When Cu (Fm-3m, with the zero-point energy taken out) is measured, the cohesive energy is 3.51 eV per atom.

Researchers measured BN (F-43m, with the zero-point energy taken out) and found that its cohesive energy is 6.76 eV per atom.

When Au (Fm-3m, with the zero-point energy taken out) is measured, the cohesive energy is 3.83 eV per atom.

When LiCl (Fm-3m, with the zero-point energy taken out) is measured, the cohesive energy is 3.59 eV per atom.